| Material | Band gap (eV) |
|---|---|
| CaTa₂O₆ | 4.0 |
| Na₂Ca₂(CO₃)₃ | 6.05 |
| Li₂O₂ | 3.0 |
| Li₂RuO₃ | 0.11 |